Cs4Cd(BiCl6)2 has a 3.2 eV forbidden gap.

For Bi3O4Cl, the forbidden gap is 2.8 eV.

The forbidden gap is 4.39 eV in CuAlBrCl3, against 3.66 eV in Sr2ZnO2Cl2.

Take the forbidden gap of Cs2HfCl6 to be about 5.6 eV.

Take the forbidden gap of CsMgCl3 to be around 8.5 eV.